Measured properties

[lab-measured] TiB2 (P6/mmm, film): Shift of the TiB2 X-ray diffraction peaks to higher angle (positive = smaller lattice spacings) when W replaces 22% of the Ti in a sputtered film, relative to a W-free film; the boron-to-metal ratio also falls from 2.8 to 2.1, and no correction for film stress is reported: value = 0.2 degrees of 2-theta (Cu K-alpha)